Gap
- Tl2Hg3Se4: 1.57 eV
- Hg3In2Te6: 0.72 eV
- KHgAs: 0.14 eV
- Hg3Te2Br2: 2.7 eV
- Tl2Hg3S4: 2.05 eV
- Tl2HgGeSe4: 1.28 eV
- CuHgSCl: 1.52 eV
- HgBi2S4: 1.41 eV
- In0.8Ga1.2HgSe4: 1.89 eV
- Hg2GeSe4: 1.17 eV